Lanthanum nickel carbide has a forbidden gap of 0 eV. It is a metal.

The forbidden gap of ZrNi₂Al is 0 eV, as it is metallic.

For Ni(HO)₂, $E_g$ = 3.5 eV.

What is the forbidden gap of InNi₃? It has none, as it is a metal.